Reported measurements

Q: What unit cell has been measured for Br (Cmce, 5 K)?
A: a = 6.567 Å, b = 4.468 Å, c = 8.694 Å, 31.89 Å³ per atom.

Task: give the experimental result for C8H7BaNO5 (P-1, 295 K).
Answer: unit cell 10.49 Å³ per atom

Q: What unit cell has been measured for RbAgO (I4/mmm)?
A: a = 10.025 Å, c = 5.67 Å, 23.74 Å³ per atom.

Q: What unit cell has been measured for BiFe0.7Sc0.3O3 (R3c, 5 K)?
A: a = 5.63 Å, c = 14.027 Å.